Tl2Te3 possesses an energy gap of approximately 0.7 eV.

BiTeI is a narrow-gap material with an energy gap of around 0.38 eV.

The energy gap of GaTe0.65Se0.35 is 1.8 eV.

Consider Cu3YTe3, which has an energy gap of about 0.72 eV.

Tb4Ti(SeO)4 has an energy gap of 0.33 eV.

The accepted value for the energy gap of Lu0.5Tb0.5VO4 is 3.0 eV.

TbTaO4 possesses an energy gap of about 4.0 eV.

It takes around 2.0 eV to lift an electron across the energy gap of TbO2.

Another example is TbMn2O5, with an energy gap of around 1.4 eV.

For Tb, the energy gap is zero.